It takes about 2.05 eV to lift an electron across the band gap of FeNbO₄.

The valence and conduction bands of La₂TiZnO₆ are separated by 3.9 eV.

Consider Ca₂P₂O₇, which has a band gap of 8.3 eV.

It takes 3.57 eV to lift an electron across the band gap of KTaO₃ (perovskite).